Cs₂HgGe₃S₈'s bandgap is around 3.27 eV. What is the bandgap of GePdYb? It has none, as it is a metal. Tm(FeGe)₂ has a bandgap of 0 eV. It is a metal. CeIrGe₃ is a metal, with no bandgap. What is the bandgap of CeCrGe₃? It has none, as it is a metal. Zr₅Ge₃ is a metallic conductor, and has no bandgap. The bandgap of NaBa₄Ge₃S₁₀Cl is 3.49 eV. Hf₅Ge₃ is a metallic conductor, and has no bandgap. LaGe has no bandgap: it is a metal. BaGeOS₂'s bandgap is around 4.43 eV.